Table 1. Band gap of some solids
Material	Eg (eV)
Co(SbO3)2	1.82
Co2Sc	0